For Mo0.5Tc0.5, the bandgap is zero.

Mo0.91W0.09Te2 has a 0.98 eV bandgap.

Mo8Ga41 has a bandgap of 0 eV. It is a metal.

For Mo3Pt, the bandgap is zero.

Mo3Os is metallic, so its bandgap is 0 eV.

The bandgap of AlMo3 is 0 eV, as it is metallic.